Cu₂PbO₂ has a bandgap of about 1.7 eV.

The bandgap of silver chromite (AgCrO₂) (1.68 eV) is narrower than that of Bi₁₂TiO₂₀ (3.1 eV).

Bismuth orthogermanate's bandgap is 4.1 eV.

TiSnO₃'s bandgap is around 1.82 eV.

C₁₈H₁₀Cl₂O₂S₂ exhibits a bandgap of about 2.08 eV.

LuFeO₃ exhibits a bandgap of around 2.06 eV.

RbSc(SeO₃)₂ possesses a bandgap of around 4.9 eV.

With a bandgap of 4.03 eV, lithium ditungstate is a wide-gap material.

CaCuO₂ is a semiconductor whose bandgap is approximately 1.5 eV.